The band gap in Li2Cd3(SeO3)4 amounts to around 4.88 eV. BaLa4Ti4O15 (Eg = 3.85 eV) is a wide-gap material. Consider Zn2InGaO5, which has a band gap of around 3.23 eV. ThO2 possesses a band gap of 5.75 eV.